RbPb2Cl5's band gap is 4.83 eV.

Going from Ag6PS5Cl to Rb7Sb3Cl16, the band gap rises from 2.01 eV to 3.27 eV.

Consider Cs3Sb1.86Bi0.14Cl9, which has a band gap of 2.88 eV.